Table 4. Bandgap of some solids
Material	E_g (eV)
KBa2Ta3O10	3.5
KFeS2	0.35
KTiNbO5	3.6
KHgSb	0.2